- CuZr2 (I4/mmm): melting point (lab-measured) 1280 K
- CsI (Pm-3m, powder): melting point (lab-measured) 904 K
- PrBr3 (P63/m): melting point (lab-measured) 966 K
- TiNi2Sn (Fm-3m, polycrystal): melting point (lab-measured) 1720 K